Take the energy gap of RhP2 to be approximately 1.0 eV. CeRhSn has no energy gap: it is a metal. CuRhO2 is a semiconductor. Its energy gap is 1.9 eV. What is the energy gap of ScRh2? It has none, as it is a metal. CeBRh3 has an energy gap of 0 eV. It is a metal. For Rh, the energy gap is zero.